The valence and conduction bands of NaB₃P₂S₁₀ are separated by 3.42 eV.

PbTe0.5Se0.35S0.15 exhibits a band gap of around 0.33 eV.

BaS's band gap is around 3.8 eV.

What is the band gap of KAg₂PS₄? It is 2.92 eV.

Another example is OsSbS, with a band gap of 1.2 eV.

What is the band gap of Sc₂S₃? It is around 2.8 eV.

CsCuZrS₃ (Eg = 1.42 eV) is a semiconductor.

For Rb₂Sn₂S₈, Eg = 2.16 eV.

The band gap is 2.17 eV in NaSnAsS₄, against 2.0 eV in CsCuCe₂S₆.